Laboratory data

- Li2CoNiO4 (R-3m): unit cell (experimental) a = 2.849 Å, c = 14.161 Å
- YZnCuAs2 (P-3m1): unit cell (experimental) a = 4.104 Å